Take the energy gap of Bi6Fe2Ti3O18 to be 2.5 eV. Ca2NiOsO6 is known to have an energy gap of about 0.33 eV. The energy gap is 4.01 eV in LiNb0.11Ta0.89O3, against 3.8 eV in PbTa4O11. Lanthanum scandate (LaScO3) has an energy gap of about 6.0 eV. What is the energy gap of magnesium metaniobate? It is 4.2 eV.